SrPd2Ge2 is a metal, with no band gap. PdTl2 is a metal, with no band gap. The band gap of LaPd2Si2 is 0 eV, as it is metallic. La7Pd3 has a band gap of 0 eV. It is a metal. PdGa5 is a metal (Eg = 0 eV). EuPdIn is a metal, with no band gap.